Sr2ZnO2Cl2
Band gap: 3.66 eV

SrCrO4
Band gap: 2.44 eV

VTa3S6
Band gap: 0 eV

Tl3TaS4
Band gap: 2.6 eV